formula	formation enthalpy (measured) [kJ/mol]
AgNO3 (Pbca, at 298 K)	-124
CsPO3 (P21/c, 298.15 K)	-1241
C18H12 (P212121, 298.15 K)	150
InNi3 (P63/mmc, at 298 K)	-47.1
SnO2 (P42/mnm, rutile)	-576.9
Li7Sn2 (Cmmm, taking Li₁₃Sn₅'s enthalpy from a CALPHAD assessment, at 298 K, from hydrogen sorption equilibria)	-366
Li3AlH6 (R-3)	-298.5
Gd2Fe17 (R-3m, 298 K)	-43.7
Zn3P2 (P42/nmc, give or take 0.022, from black phosphorus, at 298 K, from electromotive forces of galvanic cells)	-173
NiI2 (R-3m, 298.15 K)	-96.42
Ta5Ga3 (I4/mcm, powder)	-226.4
Mg2TiO4 (Fd-3m, 298 K)	-2163
Ag2SeO4 (Fddd)	-420.5
Ni2TiGa (Fm-3m, 298 K)	-170
Na2O2 (P-62m, 298 K)	-512.9
KBr (Fm-3m, 298 K)	-394
HBO2 (P-43n, cubic, form I, 298.15 K)	-807
CdTe (F-43m, 298 K)	-93
LiH2IO (Pm-3m, powder, 298.15 K)	-590.5
BiS0.8Se0.2I (Pnma, 298 K)	-115.9
Fe3O4 (Fd-3m, 298 K)	-1120
Tl3AgTe2 (P21/c, 298 K)	-147.3
As2S3 (P21/c, with the value derived for the crystal, at 298 K, by fluorine combustion calorimetry)	-92
NaBF4 (Cmcm, 298.15 K)	-1844
H2C2O4 (Pbca, powder, 298.15 K)	-829
Mg3N2 (Ia-3, 298 K)	-462
PdF2 (P42/mnm, at 298 K, by solution calorimetry)	-495
CaTiO3 (Pnma, 298 K)	-1661
MgCl2 (R-3m, 298 K)	-640
GdCoO2.968 (Pnma, 298 K)	-1235
CsBF4 (Pnma, 298.15 K)	-1888
Co3S4 (Fd-3m, 298 K)	-360